The bandgap is 1.24 eV for TaCuS₃ and 1.62 eV for RbTb₂CuSe₄.